Table 9. Band gap of some solids
Material	Eg (eV)
Cs3Sb0.96Bi1.04Cl9	2.83
PbSb2S4	1.13
RbSb	0.88
Sb2Zr3	0
Ga0.75In0.25Sb	0.5
MgAgSb	0.16
Cs3Bi1.6Sb0.4Br9	2.52
FeNiSb6	0.16
Sb2S3	1.7
CrSbS3	0.9